[experimental] Zn3P4H20C4N2O12 (C2/c, 273 K): unit cell = 11.04 Å³ per atom
[experimental] H2PbCIO (P21/c, 293 K): unit cell = 17.98 Å³ per atom
[experimental] NaZrS2 (R-3m, 3-layer polytype, powder): unit cell = c = 20.477 Å
[experimental] C18H16N4O2 (P-1, 293 K): unit cell = a = 5.416 Å, b = 7.29 Å, c = 10.426 Å
[experimental] C14H18CoN2O5 (P1, 190 K): unit cell = 11.32 Å³ per atom
[experimental] MgP2H16C5Cl2O9 (P-1, 120 K): unit cell = 10.32 Å³ per atom
[experimental] Th5Sn3 (P63/mcm): unit cell = a = 9.332 Å, c = 6.477 Å, 30.53 Å³ per atom
[experimental] Nb0.414Mo0.588Co1.998 (Fd-3m): unit cell = a = 6.682 Å
[experimental] ThMn2 (P63/mmc): unit cell = a = 5.48 Å, c = 8.95 Å
[experimental] ZnRh2O4 (Fd-3m, powder): unit cell = a = 8.54 Å
[experimental] NaSi (C2/c, powder): unit cell = a = 12.16 Å, b = 6.55 Å, c = 11.14 Å
[experimental] C9H7N2 (P-1, 100 K): unit cell = 9.94 Å³ per atom
[experimental] Cs2CuCl4 (Pnma, orthorhombic, Pnma setting): unit cell = a = 9.77 Å, b = 7.61 Å, c = 12.41 Å
[experimental] Ca2CoSi2O7 (P-421m, 297 K): unit cell = a = 7.844 Å, c = 5.027 Å, 12.89 Å³ per atom
[experimental] Bi1.2Sb0.8S3 (Pnma): unit cell = b = 3.936 Å
[experimental] TbAl2Si2 (P-3m1): unit cell = a = 4.184 Å, c = 6.596 Å, 20.00 Å³ per atom